Table 1. Band gap of some solids
Material	Eg (eV)
NaNbO₃	3.4
SmNbO₄	4.95